| Compound | Band gap (eV) |
|---|---|
| ytterbium orthovanadate | 3.79 |
| manganese pyrovanadate (Mn₂V₂O₇) | 1.75 |
| trivanadium silicide | 0 |
| GdV₂BiO₈ | 2.6 |
| strontium pyrovanadate | 2.97 |
| Lu0.5Nd0.5VO4 | 3.65 |